Bandgap
- LaS0.108Se0.892F: 2.23 eV
- SnS0.3Se0.7: 0.91 eV
- HgEuGeSe4: 1.97 eV
- mercury indium selenide (HgIn2Se4): 1.45 eV
- molybdenum diselenide: 1.1 eV
- Tl4SnSe4: 1.5 eV
- BaFe2Se3: 0.25 eV
- LiGaGe2Se6: 2.64 eV
- Pb0.94Sn0.06Se0.94Te0.06: 0.16 eV
- Ga2Se0.3Te2.7: 1.15 eV